What is the band gap of In2Te3? It is around 1.0 eV. Se0.5Te0.5 and FeTe2 have band gaps of 0.75 and 0.92 eV, respectively. The band gap in BiGaTeO6 amounts to 3.49 eV. The band gap of Cu0.88Ag0.1InTe2 (0.96 eV) is narrower than that of NdCuTeO (2.26 eV). Pd5Te has a band gap of 0 eV. It is a metal. TaTe2 is a metal, with no band gap. Sc6NiTe2 is a metallic conductor, and has no band gap. CuAlTe2 is a semiconductor with a band gap of 2.06 eV.